{"formula": "HoBi (Fm-3m, the axis along which the lattice elongates on ordering, at a low temperature, from magnetisation and neutron scattering, on a single crystal)", "source": "lab-measured", "direction of the moments": "along [001]"}
{"formula": "Fe2Mo3O8 (P63mc, of the Fe moments, at 1.7 K, by neutron diffraction, on a polycrystal, for Fe)", "source": "lab-measured", "direction of the moments": "along c"}
{"formula": "AuPrSn (P63mc, at 1.6 K, by neutron diffraction)", "source": "lab-measured", "direction of the moments": "along c"}
{"formula": "UGa2 (P6/mmm, on a single crystal)", "source": "lab-measured", "direction of the moments": "along [100]"}